formula & method & value [kJ/mol] \\
\hline
Ni (Fm-3m): Approximate enthalpy of dissolving Hf in fcc Ni, per mole of Hf, for solid solutions with more than 0.3 at.% Hf (solubility limit 1.3 at.%). It comes from a solvus study, so it is relative to the coexisting Ni-Hf compound and not to Hf metal; positive means that dissolving absorbs heat & experiment & 113 \\